Values from experiment

## K4GeO4 (P-1)
Measured results
unit cell: 18.4 Å³ per atom

## SbH14C4Cl5O2 (Pnma, 223 K)
Measured results
unit cell: a = 8.57 Å, b = 11.86 Å, c = 14.9 Å, 14.6 Å³ per atom

## TiNI0.917 (Pmmn)
Measured results
unit cell: a = 3.94 Å, b = 3.52 Å, c = 8.94 Å

## IrO2 (P42/mnm, powder)
Measured results
unit cell: a = 4.5 Å

## LiAg2Sn (Fm-3m, 293 K)
Measured results
unit cell: a = 6.59 Å, 17.9 Å³ per atom

## KBeP3O9 (P212121)
Measured results
unit cell: a = 7.86 Å, b = 8.61 Å, c = 11.4 Å, 13.8 Å³ per atom

## LaNi5 (P6/mmm)
Measured results
unit cell: c = 3.98 Å

## AgInCr4S8 (F-43m)
Measured results
unit cell: a = 10.2 Å

## RbNb3CuCl9 (P-1)
Measured results
unit cell: 22.9 Å³ per atom

## Zn0.365Ga0.453S (F-43m)
Measured results
unit cell: a = 5.29 Å

## YInO3 (P63cm)
Measured results
unit cell: a = 6.26 Å, c = 12.25 Å, 13.9 Å³ per atom

## Li2CrF6 (P21/c)
Measured results
unit cell: 10.4 Å³ per atom

## MnP (Pnma)
Measured results
unit cell: a = 5.26 Å, b = 3.17 Å, c = 5.92 Å, 12.3 Å³ per atom

## ZnH12SO10 (C2/c)
Measured results
unit cell: 9.0 Å³ per atom

## GdVO4 (I41/amd, powder)
Measured results
unit cell: a = 7.18 Å, c = 6.33 Å

## Li2NbF6 (P-31m)
Measured results
unit cell: a = 4.96 Å, c = 4.62 Å, 10.9 Å³ per atom